LaRu2As2
Energy gap: 0 eV

LaErS3
Energy gap: 1.6 eV

lanthanum bromide (LaBr3)
Energy gap: 5.3 eV

La3Rh4Pb13
Energy gap: 0 eV

Ir3La7
Energy gap: 0 eV

LiLaMgWO6
Energy gap: 3.7 eV